formula	unit cell (experimental)
NbMn2 (P63/mmc, C14 Laves, MgZn2-type, 100 K)	a = 4.88 Å, c = 7.98 Å
C6H20Cl6OS2Sn (Pa-3, cubic vacancy-ordered 0D perovskite)	a = 12.42 Å